Cu1.96Zn0.99Ge0.28Si0.74Se4 is a semiconductor. Its band gap is about 1.86 eV. Going from Cu1.92Zn0.98Ge0.18Si0.85Se4 to KCuLa2S6, the band gap rises from 1.95 eV to 2.4 eV. What is the band gap of CuPbAsS3? It is around 1.33 eV. For CuPS3, Eg = 2.2 eV. CaCuO2 has a band gap of around 1.5 eV. The valence and conduction bands of KMnCuTe2 are separated by approximately 0.95 eV. Cu3BiS3 is characterized by a band gap of around 1.2 eV. Cu2GeS2.4Se0.6 has a wider band gap (1.57 eV) than CuTe2Br (1.2 eV).